| Compound | E_g (eV) |
|---|---|
| NiOOH | 1.75 |
| Cu2PHO5 | 3.2 |
| La4Ge3S6O6 | 3.67 |
| arsenic(III) oxide (As2O3) | 4.0 |
| ScV0.4P0.6O4 | 3.61 |
| Ga1.8In0.2O3 | 4.36 |
| YNMO (Y2NiMnO6) | 1.68 |
| Gd4Ti(SeO)4 | 0.38 |
| LB4 (Li2B4O7) | 10.1 |
| MgBi2O6 | 1.8 |